Reported measurements

Mg2SiO4 (Imma) | experimental | shear modulus 114 GPa
Mg2Si0.79Sn0.2Sb0.01 (Fm-3m, 295 K) | experimental | shear modulus 44.5 GPa
V (Im-3m, by shock compression) | experimental | shear modulus 47.9 GPa
Si3N3.71O0.22 (Fd-3m) | experimental | shear modulus 247.5 GPa
Be (P63/mmc) | experimental | shear modulus 151 GPa
BaSO4 (Pnma, 295 K) | experimental | shear modulus 22.8 GPa
VFe (Im-3m) | experimental | shear modulus 74.4 GPa
AlN (P63mc, polycrystal) | experimental | shear modulus 130 GPa
Ti (P63/mmc) | experimental | shear modulus 44 GPa
ZrC0.94 (Fm-3m, 300 K) | experimental | shear modulus 170 GPa
Mg2Si0.44Sn0.55Bi0.01 (Fm-3m, 295 K) | experimental | shear modulus 33.7 GPa
Mg2SiO4 (Fd-3m) | experimental | shear modulus 119 GPa
Hf (P63/mmc, 298 K) | experimental | shear modulus 54.7 GPa
Eu2ZnSb2 (P63/mmc, ceramic, hexagonal, Zn site half occupied) | experimental | shear modulus 23.1 GPa
NaMgF3 (Pnma) | experimental | shear modulus 46.7 GPa
Nd (P63/mmc, 4-layer polytype) | experimental | shear modulus 16.3 GPa